| Crystal | Band gap (eV) |
|---|---|
| CeInCu2 | 0 |
| Cu3Pd | 0 |
| TaCuS3 | 1.24 |
| distrontium copper trioxide (Sr2CuO3) | 1.5 |